The valence and conduction bands of PbSe0.5Te0.5 are separated by about 0.3 eV. PbSbO₂I is a semiconductor whose band gap is around 2.48 eV. Pa has a band gap of 0 eV. It is a metal. What is the band gap of Sn₃PO₄F₃? It is 4.31 eV. NiPSe₃ exhibits a band gap of around 1.2 eV. UFe₄P₁₂ is a narrow-gap material with a band gap of 0.05 eV.